Table 3. Band gap of some solids
Material	$E_g$ (eV)
MgYb₂S₄	2.5
Sr₂MgSi₂O₇	7.0